The band gap of NiZr2 is 0 eV, as it is metallic. Zirconium (Zr) is a metal, with no band gap. Ba3Zr2S7 exhibits a band gap of approximately 1.28 eV. Ge2Zr has no band gap: it is a metal. Zirconium monoboride (ZrB) has no band gap: it is a metal. Zr5Si3 is metallic, so its band gap is 0 eV.